Table 5. Band gap of some solids
Material	$E_g$ (eV)
copper germanium sulfide (Cu2GeS3)	1.59
copper aluminium diselenide (CuAlSe2)	2.67
Cu2HgSnSe4	0.17
copper niobate	1.9
ScCuCa0.03O2	3.9
ScCuCa0.01O2	3.91
copper diselenide	0
K2Cu2ThS4	2.17
Rb4CuSb2Cl12	0.9
CsCu2Br3	3.89